The accepted value for the band gap of CuSm3GeS7 is 2.29 eV. For copper iron tin sulphide (Cu2FeSnS4), E_g = 1.5 eV. The accepted value for the band gap of Na2CuSbS3 is around 1.8 eV. What is the band gap of UAsS? It has none, as it is a metal. The band gap of HfS1.66Se0.34 (1.73 eV) is narrower than that of K3Sm(AsS4)2 (2.2 eV). AgInS2 (chalcopyrite) (E_g = 1.9 eV) is a semiconductor. For Cu2S (chalcocite), E_g = 1.2 eV. With a band gap of 2.05 eV, SrCdSnS4 is a semiconductor. Consider palladium sulfide (PdS), which has a band gap of around 1.6 eV.